Values from experiment

## Dy2O2S (P-3m1, powder)
Lab-measured results
unit cell: a = 3.8 Å

## MnS (F-43m)
Lab-measured results
unit cell: a = 5.6 Å, 22.0 Å³ per atom